ZnGa₂Te₄
Bandgap: 1.35 eV

AuZn₃
Bandgap: 0 eV

Zn0.88Mn0.12Te
Bandgap: 2.32 eV

BaZnGeSe₄
Bandgap: 2.46 eV